Consider In2Cu0.9AgTe4, which has a forbidden gap of 0.89 eV.

Cu₃TaSe₄ is characterized by a forbidden gap of approximately 2.35 eV.

CuGa0.3Al0.7O2 has a forbidden gap of 2.1 eV.

LaCuGa₃ is a metal, with no forbidden gap.

What is the forbidden gap of CuRh₂Se₄? It has none, as it is a metal.

EuScCuS₃ is characterized by a forbidden gap of 1.63 eV.